Band gap
- BaTaO2N: 1.8 eV
- LiNiO2: 0.4 eV
- BiCuTeO: 0.4 eV
- ZnSb2O6: 3.38 eV